{"formula": "Zr(MnGe)6 (P6/mmm, powder): Néel temperature, from paramagnet to collinear antiferromagnet on cooling: Mn moments parallel within each (001) kagome plane and pointing along c, planes stacked + - - + along c, k = (0, 0, 1/2)", "source": "lab-measured", "value [K]": 640}
{"formula": "Sr2Fe2S2OF2 (I4/mmm, powder): Néel temperature of Sr2F2Fe2OS2, below which the Fe spins order antiferromagnetically within each Fe plane (quasi-two-dimensional, non-collinear two-k order with k1 = (1/2, 0, 1/2) and k2 = (0, 1/2, 1/2); correlations between planes are short-ranged)", "source": "lab-measured", "value [K]": 106}